For SmHfO2N, the forbidden gap is 2.85 eV.

HfRe2 is a metal, with no forbidden gap.